What is the band gap of AgBi(PSe3)2? It is about 1.4 eV. LaIrP has no band gap: it is a metal. With a band gap of 0.56 eV, InAs0.81P0.19 is a semiconductor. BaPtP is a metallic conductor, and has no band gap. CrPS4 (C2) is a semiconductor whose band gap is 2.0 eV. With a band gap of about 2.04 eV, lithium zinc phosphide is a semiconductor.